| Material | E_g (eV) |
|---|---|
| In₃Sn | 0 |
| In0.91Ga0.09As | 0.47 |